What is the gap of NaYbO2? It is around 4.5 eV.

YbMnO3 has a gap of about 1.35 eV.

YbAlB4 has no gap: it is a metal.

The gap in YbFeO3 amounts to around 2.1 eV.